BaBiTe₃ has a 0.26 eV band gap. How wide is the band gap in Ba₂YGaTe₅? It's about 1.08 eV. With a band gap of 3.9 eV, ZnBaOS is a wide-gap material. BaSn₃ is a metal, with no band gap.